The gap of Ti3S is 0 eV, as it is metallic. Bi6Fe2Ti3O18 has a 2.5 eV gap. With a gap of approximately 3.6 eV, KTiNbO5 is a wide-gap material. What is the gap of Sr3Ti2O5F4? It is around 3.51 eV. Cs2TiBr6 has a 1.8 eV gap. Take the gap of La4Ti3O12 to be approximately 3.9 eV.